Table 6. Energy gap of some solids
Material	E_g (eV)
Gd3WO6Cl3	3.65
zinc molybdate (ZnMoO4)	3.22
silver metagermanate	1.8
CsSc(SeO3)2	5.2
ThSeO	1.65
samarium oxide chloride (SmOCl)	4.74
Sr2ZnGe2OS6	3.3
Cd3Se3O10	4.39
Sr0.97La0.03TiO3	3.12
BaLa4Ti4O15	3.85